The valence and conduction bands of Cu3NbS3.4Se0.6 are separated by 2.44 eV. HgIn2Se4 is a semiconductor with a bandgap of 1.45 eV. NaSbSe2 has a 1.3 eV bandgap. Consider Ba3SnSb2Se8, which has a bandgap of around 0.97 eV.